formula	unit cell (experimental)
Cs3Sb2Cl9 (P321)	a = 7.633 Å, c = 9.345 Å, 33.68 Å³ per atom
Cu0.65Ga0.61Ge0.38S2 (I-42d)	a = 5.319 Å, c = 10.167 Å
CoSi (P213, powder, B20 cubic, 300 K)	a = 4.445 Å
BaMnGe (P4/nmm)	a = 4.5 Å, c = 7.92 Å, 26.73 Å³ per atom